Laboratory data

Task: give the experimental result for RbMnFe(CN)6 (I-4m2, low-temperature tetragonal Mn(III)Fe(II) phase, F-42m setting, 100 K).
Answer: unit cell c = 10.5 Å

Q: What unit cell has been measured for SrMoO4 (I41/a)?
A: a = 5.396 Å, c = 12.025 Å.

Q: What unit cell has been measured for CdGeAs2 (I-42d, 298 K)?
A: a = 5.943 Å, c = 11.216 Å.

Q: What unit cell has been measured for CeZnIn (P63/mmc)?
A: a = 4.76 Å.

Task: give the experimental result for YNiAl3 (Pnma, polycrystal).
Answer: unit cell c = 10.635 Å

Q: What unit cell has been measured for Sn0.993Sb0.007S (Pnma, film)?
A: a = 11.19 Å, b = 3.99 Å, c = 4.3 Å.

Q: What unit cell has been measured for SmP3H5NO10 (P-1)?
A: 10.75 Å³ per atom.

Q: What unit cell has been measured for Sb2TeSe2 (R3m)?
A: a = 4.112 Å, c = 29.495 Å, 28.79 Å³ per atom.